[lab-measured] Ti2AlC (P63/mmc, polycrystal): longitudinal speed of sound = 8.525 km/s
[lab-measured] Li (Im-3m, polycrystal, 295 K): longitudinal speed of sound = 5.48 km/s
[lab-measured] Mg2Si0.44Sn0.55Bi0.01 (Fm-3m, 295 K): longitudinal speed of sound = 5.87 km/s
[lab-measured] Gd (P63/mmc): longitudinal speed of sound = 2.95 km/s
[lab-measured] SnGa6Te10 (P3121, polycrystal, 97% dense, 298 K): longitudinal speed of sound = 2.73 km/s
[lab-measured] Mg(HO)2 (P-3m1): longitudinal speed of sound = 6.054 km/s
[lab-measured] Ti (P63/mmc, polycrystal, 295 K): longitudinal speed of sound = 6.07 km/s
[lab-measured] Ca (Fm-3m): longitudinal speed of sound = 4.39 km/s
[lab-measured] Zn2SiH2O5 (Imm2): longitudinal speed of sound = 5.61 km/s
[lab-measured] ZrMo2 (Fd-3m, polycrystal, 99.3% dense): longitudinal speed of sound = 5.733 km/s
[lab-measured] Ge0.87Mn0.05Sb0.08Te (R3m, rhombohedral): longitudinal speed of sound = 3.22 km/s
[lab-measured] VPd3 (I4/mmm, by ultrasonic measurement, on a polycrystal): longitudinal speed of sound = 5.14 km/s
[lab-measured] Mg2.99Y0.01Sb1.5Bi0.5 (P-3m1, 96% dense): longitudinal speed of sound = 3.732 km/s
[lab-measured] ZnO (P63mc): longitudinal speed of sound = 5.96 km/s
[lab-measured] Ba0.92Ni4Sb6.7Sn5.3 (Im-3, 99% dense, 295 K): longitudinal speed of sound = 4.35 km/s
[lab-measured] Sm (R-3m): longitudinal speed of sound = 2.89 km/s
[lab-measured] CuGaTe2 (I-42d, polycrystal): longitudinal speed of sound = 3.985 km/s
[lab-measured] Ti2AlC0.5N0.5 (P63/mmc, 99.5% dense): longitudinal speed of sound = 8.67 km/s
[lab-measured] Rh (Fm-3m, polycrystal): longitudinal speed of sound = 6 km/s
[lab-measured] Sc (P63/mmc, polycrystal): longitudinal speed of sound = 5.57 km/s
[lab-measured] Cu3SbSe4 (I-42m, at room temperature, on a polycrystal of 96.6% density): longitudinal speed of sound = 3.98 km/s
[lab-measured] Ni (Fm-3m, polycrystal): longitudinal speed of sound = 5.79 km/s
[lab-measured] Fe2SiO4 (Fd-3m, polycrystal, 96.5% dense, 293 K): longitudinal speed of sound = 7.77 km/s
[lab-measured] Sr2ZnSb2 (P63/mmc, polycrystal, 295 K): longitudinal speed of sound = 3.767 km/s
[lab-measured] Be2SiO4 (R-3): longitudinal speed of sound = 10.79 km/s
[lab-measured] GeTe (R3m, polycrystal): longitudinal speed of sound = 3.3 km/s
[lab-measured] FeS2 (Pa-3, 295 K): longitudinal speed of sound = 7.865 km/s
[lab-measured] KCl (Fm-3m, 295 K): longitudinal speed of sound = 3.926 km/s
[lab-measured] LiI (Fm-3m): longitudinal speed of sound = 2.846 km/s
[lab-measured] Na0.968Ca0.032Al0.968Mg0.032Si2O6 (C2/c): longitudinal speed of sound = 8.71 km/s
[lab-measured] Cr2Se3 (R-3): longitudinal speed of sound = 4.1 km/s
[lab-measured] Ag (Fm-3m, 298 K): longitudinal speed of sound = 3.686 km/s